SrY₂O₄ possesses a bandgap of 6.1 eV. It takes 1.9 eV to lift an electron across the bandgap of YZnAsO. The bandgap of Y₃Ir is 0 eV, as it is metallic. For YMnO₃, the bandgap is 1.28 eV.